By experiment, one obtains for Ni2MnIn (Fm-3m, for Ni, 15 K) an ordered moment of 0.34 μB.